{"formula": "YCo4B (P6/mmm, powder, for Co)", "source": "measured", "ordered moment [μB]": 0.6}
{"formula": "Tb2Sn2O7 (Fd-3m, powder, cubic pyrochlore, for Tb, 0.1 K)", "source": "measured", "ordered moment [μB]": 5.8}